| Material | Eg (eV) |
|---|---|
| ScTlS2 | 1.51 |
| CsZnAgS2 | 2.12 |
| Li4CdSn2S7 | 2.59 |
| CrSbS3 | 0.9 |